AlSnBO4's bandgap is about 3.73 eV. For GaPO4, Eg = 7.1 eV. With a bandgap of 4.9 eV, Yb2O3 is a wide-gap material. The bandgap in Y2Ti2O5S2 amounts to 1.9 eV. GdAlO3 possesses a bandgap of 7.08 eV. Eg(LaMg0.6667Ta0.3333O3) = 4.6 eV.